The band gap in BaSe3 amounts to 1.6 eV.

Li2In2GeSe6 has a band gap of 2.3 eV.

Na0.35K0.65AsSe2 (E_g = 2.01 eV) is a semiconductor.

Nb2PdSe5 is a metal, with no band gap.